Going from La3GaS5O to Pb2V2Se2O11, the forbidden gap rises from 2.3 eV to 2.39 eV. It takes 3.5 eV to lift an electron across the forbidden gap of SrBiClO2. HoFe0.5Cr0.5O3 exhibits a forbidden gap of approximately 1.94 eV.